SmHfO2N is known to have a band gap of 2.85 eV.

Mg3Al2Si3O12 has a wider band gap (8.7 eV) than Bi4MoWO12 (2.59 eV).

With a band gap of approximately 3.26 eV, Pb0.67La0.22TiO3 is a wide-gap material.